| Material | Eg (eV) |
|---|---|
| CsCuCe₂S₆ | 2.0 |
| LaMg₆Ga₆S₁₆ | 3.0 |